Experimental results

formula	unit cell (lab-measured)
Bi2PdO4 (P4/ncc)	a = 8.622 Å, c = 5.907 Å, 15.68 Å³ per atom
La11In6Ge4 (I4/mmm)	a = 12.073 Å, c = 16.829 Å, 29.20 Å³ per atom
K2TiI6O18 (R-3, 296 K)	a = 11.27 Å, c = 11.351 Å, 15.42 Å³ per atom
NdMn6Sn6 (Immm, powder)	a = 9.062 Å, b = 28.929 Å, c = 5.558 Å
NaMo6Se8 (R-3, 300 K)	a = 9.572 Å, c = 11.716 Å, 20.66 Å³ per atom
Tl2O3 (Ia-3)	a = 10.543 Å, 14.65 Å³ per atom
KNpS2O8 (P-1, 100 K)	13.09 Å³ per atom
Mo0.495W0.505Te2 (Pmn21, 300 K)	c = 13.946 Å